Table 3. Band gap of some solids
Material	Eg (eV)
manganese metavanadate (MnV2O6)	1.31
Lu0.5Pr0.5VO4	3.21
Sr2V2Se3O13	2.96
vanadyl molybdate (VMoO5)	1.6